Nb₂CCl₂ is a metallic conductor, and has no band gap. Nb₂Se₃ has no band gap: it is a metal. Take the band gap of Sr₅Nb₄O₁₅ to be 4.04 eV. Cs₂NaYI₆ exhibits a band gap of about 3.65 eV. With a band gap of 2.15 eV, Na₈Eu₂(Ge₂S₆)₂ is a semiconductor. It takes 4.2 eV to lift an electron across the band gap of sodium stannate. Na₂MgPb is a metal ($E_g$ = 0 eV). Na₆Cd₇S₁₀ is a semiconductor with a band gap of approximately 2.62 eV. The band gap in Na₄MgSi₂Se₆ amounts to 2.85 eV. The band gap of Cs2NaLa0.995Ce0.005Br6 is 5.95 eV.